The band gap is 5.68 eV for magnesium metagermanate (MgGeO3), 0.74 eV for Si0.096Ge0.882Sn0.022, 3.05 eV for Zn0.9Ge0.9Ga0.2N2, 0 eV for UNi2Ge2, 0 eV for CeCoGe3, 0 eV for Ge2Pd2Yb, 0.21 eV for GeBi4Te7, 2.15 eV for AgGaGe2Se6, 2.58 eV for BaCdGeS4 and 0.38 eV for Ge0.825Sn0.175.